| Crystal | $E_g$ (eV) |
|---|---|
| La4Se3O4 | 1.89 |
| beryllium aluminium silicate | 8.9 |
| barium yttrium tantalate | 4.6 |
| PdCrO2 | 0 |
| Bi3O4Cl | 2.8 |
| CuAl0.5Ga0.5O2 | 2.84 |
| Sr2WO5 | 4.0 |
| barium metaniobate (BaNb2O6) | 3.77 |
| lithium hexatitanate (Li2Ti6O13) | 3.52 |
| manganese(II) chromite | 2.5 |